When H10C6O3 (P32, 180 K) is measured, the unit cell is a = 9.834 Å, c = 5.995 Å, 8.81 Å³ per atom.
When TaCu3Se4 (P-43m, powder) is measured, the unit cell is a = 5.662 Å.
When HfPdSb (Pnma, powder) is measured, the unit cell is a = 6.754 Å.
Researchers measured FeSbO4 (P42/mnm) and found that its unit cell is a = 4.636 Å, c = 3.074 Å.
When IrTe2 (C2/m, powder) is measured, the unit cell is a = 19.945 Å, b = 3.996 Å, c = 5.313 Å.
When AsPd5 (C2) is measured, the unit cell is 14.81 Å³ per atom.
When TiGe1.873Al0.127 (Fddd) is measured, the unit cell is a = 8.615 Å, b = 5.031 Å, c = 8.804 Å.
When CoV2O6 (C2/m, powder, 300 K) is measured, the unit cell is a = 9.253 Å, b = 3.504 Å, c = 6.62 Å.
When MnN (I4/mmm, powder) is measured, the unit cell is c = 4.189 Å.
When C4H6S (Cmce, 293 K) is measured, the unit cell is a = 13.571 Å, b = 7.533 Å, c = 8.43 Å, 9.79 Å³ per atom.
When CuH16C6Br4N2 (P-1, 293 K) is measured, the unit cell is 11.95 Å³ per atom.
When C16H12N2O8PtS4 (P-1, 173 K) is measured, the unit cell is a = 7.701 Å, b = 8.451 Å, c = 8.682 Å.